Table 3. Energy gap of some solids
Material	$E_g$ (eV)
BaSn2S5	2.35
BiS2	1.1
FeS	0.1
SnS0.83Se1.17	1.53
CoPS	0.4
Ba3Sc1.5In0.5O5Cu2S2	2.8